It takes 5.96 eV to lift an electron across the band gap of Gd3Ga3Al2O12. Mn3Ga has no band gap: it is a metal. It takes about 3.15 eV to lift an electron across the band gap of Sr2GeGa2S6O. The valence and conduction bands of Zn0.51Mn0.49Ga2Se4 are separated by around 2.38 eV. The valence and conduction bands of Ga2Se0.3Te2.7 are separated by approximately 1.15 eV. What is the band gap of CdGa4Sb4Te? It is 0.8 eV. Take the band gap of Cu0.675Ga0.62Ge0.365S2 to be 2.24 eV. BGGS (BaGa2GeS6) is a wide-gap material. Its band gap is 3.26 eV. The conduction band of BaGa2SiSe6 lies 2.88 eV above its valence band. With a band gap of around 1.32 eV, silver gallium ditelluride (AgGaTe2) is a semiconductor.